Band gap
- CuAlS2: 3.5 eV
- CuBiS2: 1.65 eV
- Cu2CdGeS4: 2.05 eV
- Cu3SbSe3: 0.95 eV
- Cu3O4V: 1.17 eV
- BaCu3InS4: 2.02 eV